Pb0.9Cd0.1I2 is a semiconductor whose band gap is about 2.4 eV. It takes 0.2 eV to lift an electron across the band gap of BiI0.3Br0.7. Gallium(III) iodate (Ga(IO3)3)'s band gap is around 3.94 eV. (NH4)2PtI6 (Eg = 1.36 eV) is a semiconductor.